- Mn0.674Ni1.006In0.32 (Pm-3m, 295 K): unit cell (measured) a = 3.004 Å
- CsNpAgS3 (Cmcm, 100 K): unit cell (measured) a = 4.077 Å
- Bi2Ga4O9 (Pbam): unit cell (measured) a = 7.934 Å, b = 8.301 Å, c = 5.903 Å
- K2HgH2Cl4O (Pbam): unit cell (measured) a = 8.27 Å, b = 11.63 Å, c = 8.89 Å, 21.38 Å³ per atom
- Cr5B3 (I4/mcm, powder): unit cell (measured) a = 5.478 Å, c = 10.092 Å
- ScAl20V2 (Fd-3m): unit cell (measured) a = 14.498 Å, 16.56 Å³ per atom
- LaB5IO11 (P21/c, 100 K): unit cell (measured) 15.09 Å³ per atom
- EuPb3 (Pm-3m): unit cell (measured) a = 4.918 Å
- GeTe0.25Se0.75 (R3m): unit cell (measured) a = 4.017 Å, c = 10.429 Å
- YCd (Pm-3m): unit cell (measured) a = 3.719 Å, 25.72 Å³ per atom
- BaPr2CoO5 (Immm): unit cell (measured) a = 3.825 Å, b = 5.994 Å, c = 11.854 Å
- C10H8 (P21/c, 295 K): unit cell (measured) a = 8.147 Å, b = 6.003 Å, c = 8.293 Å
- YbMnO3 (Pnma, powder, orthorhombic perovskite, Pbnm setting): unit cell (measured) a = 5.221 Å, b = 5.803 Å, c = 7.305 Å
- BaLiSbS3 (Pbam, 293 K): unit cell (measured) a = 11.673 Å, b = 12.166 Å, c = 8.78 Å, 25.98 Å³ per atom
- YNi (P21/c): unit cell (measured) 20.20 Å³ per atom
- Y0.35Sc0.6Ni2 (Fd-3m, C15 cubic Laves (MgCu2 type)): unit cell (measured) a = 7.01 Å
- Ba2V3O9 (P21): unit cell (measured) 14.70 Å³ per atom
- Mn2CrPb2O9 (P-1): unit cell (measured) 12.99 Å³ per atom
- PrMnAsO (P4/nmm): unit cell (measured) a = 4.067 Å, c = 8.919 Å
- BaSbAu (P63/mmc, 293 K): unit cell (measured) a = 4.746 Å, c = 9.307 Å, 30.26 Å³ per atom
- C2H20CdN6O12S2 (P-1, 293 K): unit cell (measured) a = 6.441 Å, b = 6.459 Å
- Dy2MoO6 (C2/c): unit cell (measured) 12.88 Å³ per atom
- BaLaCuBO5 (P4bm): unit cell (measured) a = 5.574 Å, c = 7.505 Å, 12.96 Å³ per atom
- NdAgAs2 (Pnma, powder): unit cell (measured) a = 20.993 Å
- Cs2Sb3P3O13 (P-1, 302 K): unit cell (measured) 17.13 Å³ per atom
- Na2CrF4 (P21/c): unit cell (measured) 12.92 Å³ per atom
- LiClO2 (P42/ncm, 293 K): unit cell (measured) a = 4.722 Å, c = 10.298 Å, 14.35 Å³ per atom
- Ba2InTaO6 (Fm-3m): unit cell (measured) a = 8.282 Å
- AgCu3V4O12 (Im-3, powder, 300 K): unit cell (measured) a = 7.279 Å
- ZrAl3 (I4/mmm): unit cell (measured) a = 4.006 Å, c = 17.284 Å, 17.34 Å³ per atom
- MgSiO3 (R-3): unit cell (measured) a = 4.728 Å, c = 13.558 Å
- K2PdF4 (C2/m): unit cell (measured) a = 9.752 Å, b = 5.976 Å, c = 4.202 Å